Table 7. Band gap of some solids
Material	E_g (eV)
C18H10Cl2O2S2	2.08
NaBa4Ge3S10Cl	3.49
CsSnBrCl2	2.42
RbCl	8.29
CsPbBr2Cl	2.57
CdSnSCl2	2.87
BiOCl	3.22
KBa2SnS4Cl	2.3
NaBi3O4Cl2	3.04
NbCl5	2.7